TiB2 has no energy gap: it is a metal.

The energy gap in BS amounts to 3.1 eV.

NiB is metallic, so its energy gap is 0 eV.

Co2B has no energy gap: it is a metal.

B4Rh4Sm is metallic, so its energy gap is 0 eV.

The accepted value for the energy gap of BaZnBO3F is 5.56 eV.

With an energy gap of 3.7 eV, B2S3 is a wide-gap material.

BMo2 has no energy gap: it is a metal.

V3B2 has an energy gap of 0 eV. It is a metal.

The accepted value for the energy gap of Sr2Co(BO3)2 is 3.5 eV.